Bandgap
- Cd12Ge17B8O58: 4.27 eV
- Zn3Ta2O8: 4.5 eV
- lithium triborate: 7.78 eV
- thulium(III) oxide (Tm2O3): 5.4 eV
- PbSbO2Br: 2.67 eV
- MoH2Te2O8: 3.39 eV